Energy gap
- Li2In2SiS6: 3.61 eV
- barium indate: 2.94 eV
- In4S5: 0.9 eV
- Ga0.51In0.49P: 1.9 eV
- indium(III) telluride: 1.0 eV
- Na2In2SiS6: 3.27 eV
- zinc indium selenide: 1.82 eV
- CdIn2Se4 (α): 1.51 eV
- cadmium indium sulfide (CdIn2S4): 2.28 eV
- Cu0.8Ag0.2In5S8: 1.34 eV